Band-gap energy
- manganese monoarsenide: 0 eV
- CrAsRh: 0 eV
- AsPd₂: 0 eV
- titanium arsenide (TiAs): 0 eV
- Hg₃AsS₄Cl: 2.41 eV
- GaAs0.4P0.6: 2.1 eV
- trizinc diarsenide: 0.93 eV
- Ba2As2S4.8Se0.2: 1.92 eV
- In0.93Ga0.07As: 0.48 eV
- Ba2As1.25Bi0.75Se5: 1.37 eV